Forbidden gap
- K₂Ag₂SnS₄: 2.66 eV
- silver gallium telluride (AgGaTe₂): 1.32 eV
- AgYSiS₄: 3.18 eV
- AgLaSiS₄ (P21/c): 3.33 eV
- Ag₃Sn: 0 eV
- Ag₈GeS₆: 1.39 eV